| Compound | E_g (eV) |
|---|---|
| BaPb0.75Bi0.25O3 | 0 |
| BiMnO₃ | 0.9 |